What is the band gap of Ti0.75Zr0.25? It has none, as it is a metal.

How wide is the band gap in La2Ti2O7? It's 3.8 eV.

CaBi4Ti4O15 is a wide-gap material. Its band gap is 3.36 eV.

What is the band gap of K2TiCu2S4? It is 2.04 eV.

Ti4AlN3 has no band gap: it is a metal.

The conduction band of Ti0.9532V0.0468O2 lies 3.12 eV above its valence band.